{"formula": "Cs2O (R-3m, an indirect edge, at 4.2 K, by optical absorption)", "source": "measured", "optical gap [eV]": 1.6}